SnPbO₃ has a band gap of 2.8 eV.

Pb₅(VO₄)₃Cl is a semiconductor whose band gap is about 2.99 eV.